| Material | Band gap (eV) |
|---|---|
| lanthanum vanadite | 1.1 |
| Co(SbO₃)₂ | 1.82 |
| YbV₂BiO₈ | 2.6 |
| cobalt chromite (CoCr₂O₄) | 2.5 |
| bismuth titanate | 3.1 |
| Sr₃Ge₂O₄Se₃ | 2.96 |